Laboratory data

| formula | unit cell, experimental |
|---|---|
| SnS16I4 (Fdd2) | a = 20.83 Å, b = 21.76 Å, c = 11.41 Å, 30.8 Å³ per atom |
| YBi2BrO4 (P4/mmm) | a = 3.87 Å, c = 9.14 Å, 17.1 Å³ per atom |
| C4H7BrN (P-1, 293 K) | 10.2 Å³ per atom |
| Mo3Os (Pm-3n) | a = 4.97 Å, 15.3 Å³ per atom |
| Mn3Sn2 (Pnma, powder) | a = 7.55 Å, b = 5.5 Å, c = 8.58 Å |
| DyClO (P4/nmm, powder, 295 K) | a = 3.91 Å, c = 6.62 Å |
| K2NiP4H8O16 (P-1, 293 K) | 11.5 Å³ per atom |
| Ca3Al7Ag2 (R-3m) | a = 5.61 Å, c = 26.79 Å, 20.3 Å³ per atom |
| Na0.33V2O5 (C2/m, powder, beta, monoclinic, 300 K) | a = 15.44 Å, b = 3.61 Å, c = 10.08 Å |
| K2AgSb (C2221) | c = 6.28 Å |
| C20H8N2S4 (P21/c, 173.1 K) | b = 5.01 Å |
| CsPuCl4O4 (P21212, 173 K) | a = 7.09 Å, b = 11.23 Å, c = 6.78 Å, 27.0 Å³ per atom |
| TiFe0.8Al0.2 (Pm-3m) | a = 3.02 Å |
| Tl4Te3Pb (I4/mcm) | a = 8.85 Å, c = 13.06 Å, 32.0 Å³ per atom |
| C2H4N3 (P21/c, 153 K) | 9.3 Å³ per atom |
| LaAl2BRu2 (P4/mmm, 295 K) | a = 4.21 Å, c = 5.66 Å, 16.7 Å³ per atom |